Band gap
- iron arsenic sulfide: 0.78 eV
- K2Zn3S4: 3.7 eV
- thorium monosulfide (ThS): 0 eV
- Pb10Ag3Sb11S28: 1.39 eV
- rhenium sulfide selenide: 1.39 eV
- Cu0.635Ga0.62Ge0.375S2: 2.29 eV